What is the band gap of LaRu4As12? It has none, as it is a metal.

LaSe has no band gap: it is a metal.

For LaBi2ClO4, $E_g$ = 2.79 eV.

LaErS3 exhibits a band gap of about 1.6 eV.

What is the band gap of La7Ni3? It has none, as it is a metal.

LaAuSb2 has a band gap of 0 eV. It is a metal.

Another example is LaOCuSe, with a band gap of 2.8 eV.

What is the band gap of La5Si3? It has none, as it is a metal.

LaSi has a band gap of 0 eV. It is a metal.

LaRhSi3 has no band gap: it is a metal.